It takes about 4.05 eV to lift an electron across the band gap of MgSe. Cd2P2Se6 is a semiconductor with a band gap of 2.28 eV. Pb2V2Se2O11 has a band gap of 2.39 eV. How wide is the band gap in Li2In2GeSe6? It's 2.3 eV. The band gap of Cu1.95Zn1.1Sn0.96Se4 is 1.01 eV. SbSeI possesses a band gap of about 1.7 eV.